Experimental results

- TeO2 (P41212, 0 K): elastic constant C12 (lab-measured) 55 GPa
- InSb (F-43m, 0 K): elastic constant C12 (lab-measured) 38 GPa
- SrF2 (Fm-3m, 300 K): elastic constant C12 (lab-measured) 45 GPa
- Li0.95Mg0.05 (Im-3m, 298 K): elastic constant C12 (lab-measured) 13 GPa
- TiB1.97 (P6/mmm): elastic constant C12 (lab-measured) 49 GPa
- LiNbO3 (R3c, 296 K): elastic constant C12 (lab-measured) 55 GPa
- NdGaO3 (Pnma, 77 K): elastic constant C12 (lab-measured) 133 GPa
- VN (Fm-3m, film): elastic constant C12 (lab-measured) 135 GPa